Band gap
- Mg2Ge0.4Si0.6: 0.75 eV
- SrGeO3 (Pm-3m): 2.7 eV